## PbGa6Te10 (P3121, polycrystal)
Measured results
Poisson's ratio: 0.213

## Cu2CoSnS4 (I-42m, ceramic, stannite, 300 K)
Measured results
Poisson's ratio: 0.31

## CrSi2 (P6222)
Measured results
Poisson's ratio: 0.16

## Mo5SiB2 (I4/mcm)
Measured results
Poisson's ratio: 0.27

## TaC0.98 (Fm-3m, 300 K)
Measured results
Poisson's ratio: 0.21

## SiC1.017B0.019 (F-43m, 96.7% dense)
Measured results
Poisson's ratio: 0.17

## Hf3Fe(CuS4)2 (Fd-3m, 298 K)
Measured results
Poisson's ratio: 0.31

## PbGa6Te10 (P3221, ceramic, alpha, trigonal filled beta-Mn type, 298 K)
Measured results
Poisson's ratio: 0.213

## B4C (R-3m, polycrystal, 295 K)
Measured results
Poisson's ratio: 0.184

## Ni3Sn4 (C2/m)
Measured results
Poisson's ratio: 0.33

## AlNi (Pm-3m)
Measured results
Poisson's ratio: 0.31

## Lu2SiO5 (C2/c, polycrystal, 295 K)
Measured results
Poisson's ratio: 0.24

## CrN (Fm-3m, film)
Measured results
Poisson's ratio: 0.22

## LiCl (Fm-3m, 298 K)
Measured results
Poisson's ratio: 0.245

## SnS (Pnma, polycrystal, 97% dense)
Measured results
Poisson's ratio: 0.251

## Mg2.99Y0.01Sb1.5Bi0.5 (P-3m1)
Measured results
Poisson's ratio: 0.34

## Be (P63/mmc, polycrystal, 295 K)
Measured results
Poisson's ratio: 0.032

## Eu2ZnSb2 (P63/mmc, ceramic, hexagonal, Zn site half occupied)
Measured results
Poisson's ratio: 0.23

## TiC0.33N0.58 (Fm-3m, 290 K)
Measured results
Poisson's ratio: 0.189

## La3NbO7 (Pnma, polycrystal, 97.3% dense)
Measured results
Poisson's ratio: 0.267

## Cu2O (Pn-3m)
Measured results
Poisson's ratio: 0.454

## U3Si2 (P4/mbm, polycrystal, 98% dense)
Measured results
Poisson's ratio: 0.185

## Bi(SbTe2)3 (R-3m)
Measured results
Poisson's ratio: 0.28

## TiNbCN (Fm-3m)
Measured results
Poisson's ratio: 0.22

## Gd2Zr2O7 (Fd-3m)
Measured results
Poisson's ratio: 0.274

## CrB2 (P6/mmm, 300 K)
Measured results
Poisson's ratio: 0.206

## Y2Si2O7 (C2/m)
Measured results
Poisson's ratio: 0.32

## CaSO4 (Cmcm, 295 K)
Measured results
Poisson's ratio: 0.273

## Ti2CS (P63/mmc)
Measured results
Poisson's ratio: 0.16

## Er (P63/mmc, polycrystal, 295 K)
Measured results
Poisson's ratio: 0.237

## ZrN0.935 (Fm-3m, 93.5% dense)
Measured results
Poisson's ratio: 0.253

## ZrN0.91 (Fm-3m, 96.4% dense)
Measured results
Poisson's ratio: 0.256